SrCl2 is an insulator whose band gap is approximately 7.5 eV.

Take the band gap of Sr2PbO4 to be 1.75 eV.